W₂Zr
Gap: 0 eV

ZrAs
Gap: 0 eV